InMo6Se8 is a metal (Eg = 0 eV).

Ba2YInTe5 is a semiconductor whose band gap is 1.36 eV.